Consider LiNb0.75Ta0.25O3, which has a band gap of 4.1 eV.

How wide is the band gap in lithium bromide? It's 7.6 eV.